CeIrAl4Si2 has no gap: it is a metal. The gap of LaIrSi3 is 0 eV, as it is metallic. LaRu3Si2 is a metal, with no gap. K3Ta3Si2O13 exhibits a gap of approximately 4.1 eV. With a gap of about 2.75 eV, Cd4SiS6 is a semiconductor. LaCo9Si4 has no gap: it is a metal.